CdGeAs2 (I-42d): Solubility limit of Zn on the Cd site of CdGeAs2: the greatest share of Cd atoms that Zn replaces before a second, ZnGeAs2-based chalcopyrite phase separates (temperature not stated) by measurement -> value 15 % of Cd sites